| Crystal | Band gap (eV) |
|---|---|
| Cu2MnSnSe4 | 0.88 |
| Mn2Ga2S5 | 1.58 |
| MnCdTe2 | 2.1 |
| MnP4 (C2/c) | 0.28 |
| LiMn2O4 | 1.2 |
| DyMn2O5 | 1.78 |